Band gap
- UPt4Ir: 0 eV
- UCu2Ge2: 0 eV
- UPS: 0 eV
- U: 0 eV
- AlPtU: 0 eV
- U3Cu3Sn4: 0 eV
- UGe3: 0 eV
- URhIn5: 0 eV
- LuVO4: 3.8 eV
- V3Re: 0 eV